PrFe4As12
Band gap: 0 eV

PrMnO3
Band gap: 1.0 eV